| Material | Gap (eV) |
|---|---|
| NH4Be2BO3F2 | 8.12 |
| Cd0.99Be0.01Te | 1.53 |
| Be22Mo | 0 |
| VBe12 | 0 |